What is the energy gap of NbBe₁₂? It has none, as it is a metal. NpBe₁₃ is a metal, with no energy gap. Cd0.97Be0.03Te is a semiconductor whose energy gap is about 1.61 eV. BeS is an insulator whose energy gap is approximately 5.5 eV. Be₂₂Tc has an energy gap of 0 eV. It is a metal. The valence and conduction bands of BeTe are separated by 2.8 eV.